It takes about 0.62 eV to lift an electron across the bandgap of Ge30P16Te8.

ZrTe5 is a narrow-gap material with a bandgap of around 0.07 eV.

Te2V2O9 possesses a bandgap of 2.0 eV.

With a bandgap of about 0.6 eV, Te2Br is a semiconductor.

What is the bandgap of Pt3Te4? It has none, as it is a metal.

CsZnPrTe3 exhibits a bandgap of about 2.12 eV.